UIr3 has no band gap: it is a metal. EuIr4In2Ge4 possesses a band gap of around 0.26 eV.